Table 4. Bandgap of some solids
Material	E_g (eV)
mercury thiogallate	2.84
Hg2Cl2	3.5
HgI2 (tetragonal)	2.13
Hg7InS6Cl5	2.54
Hg3AsSe4Br	2.1
Cd0.2995Hg0.7005Te	0.23
AgHgAsS3	1.9
mercury gallium selenide (HgGa2Se4)	1.95
mercury thiochromite (HgCr2S4)	1.4
Hg4Na	0